With a band gap of approximately 3.46 eV, Na0.5Bi2.5Nb2O9 is a wide-gap material. NaK3Sn3Se8 (E_g = 2.2 eV) is a semiconductor. NaAg2 has no band gap: it is a metal. For Na2GeSe3, E_g = 2.6 eV. NaYbO2's band gap is 4.5 eV. For Na8Eu2(Ge2S6)2, the band gap is 2.15 eV. With a band gap of 4.05 eV, Na3PS4 is a wide-gap material. For NaVO3, the band gap is around 3.1 eV. Na3Sb is characterized by a band gap of 1.1 eV. For LaTaON2, E_g = 2.0 eV.